Nd₄InSbS₉ has an energy gap of 2.12 eV. Another example is cesium antimony iodide (Cs₃Sb₂I₉), with an energy gap of 2.04 eV. $E_g$(SiSbTe₃) = 0.6 eV. Take the energy gap of KSbP₂S₆ to be around 2.9 eV. Take the energy gap of trirubidium antimonide to be around 1.0 eV. Bi(SbTe₂)₃ is a narrow-gap material. Its energy gap is about 0.17 eV. The conduction band of GaAs0.5Sb0.5 lies about 0.81 eV above its valence band. For Sm₄GaSbS₉, $E_g$ = 2.23 eV. Cobalt diantimonide (CoSb₂)'s energy gap is about 0.17 eV. Sb2Se1.5Te1.5 ($E_g$ = 0.09 eV) is a narrow-gap material.